The bandgap is 7.0 eV in lanthanum chloride, against 3.2 eV in Hg3Se2Cl2.